The forbidden gap of cysteine is 4.68 eV. The forbidden gap in BiOBr0.375I0.625 amounts to approximately 1.76 eV.